Laboratory data

Task: give the experimental result for Pt0.68Rh0.32 (Fm-3m, solid solution, 273.15 K).
Answer: linear thermal expansion coefficient 8.73 10⁻⁶/K

Task: give the experimental result for In2S3 (I41/amd, powder, tetragonal beta, ordered-vacancy defect spinel, along c, 309 to 704 K).
Answer: linear thermal expansion coefficient 6.7 10⁻⁶/K

Q: What linear thermal expansion coefficient has been measured for SrBPO5 (P3121, along c, 323 to 573 K)?
A: 7.81 10⁻⁶/K.

Q: What linear thermal expansion coefficient has been measured for BaCO3 (Pnma, powder, along b, 298 to 1067 K)?
A: 6.3 10⁻⁶/K.

Q: What linear thermal expansion coefficient has been measured for Na3H(SO4)2 (P21/c, powder, along b, 298 to 523 K)?
A: 11 10⁻⁶/K.

Task: give the experimental result for CaTiF6 (Fm-3m, powder, 295 K).
Answer: linear thermal expansion coefficient -10.7 10⁻⁶/K

Task: give the experimental result for Al2.01SiO4.43F1.57H0.43 (Pnma, along a, 298 to 1173 K).
Answer: linear thermal expansion coefficient 5.5 10⁻⁶/K

Task: give the experimental result for P (Cmce, powder, A17 orthorhombic, along c, 298 to 750 K).
Answer: linear thermal expansion coefficient 6.72 10⁻⁶/K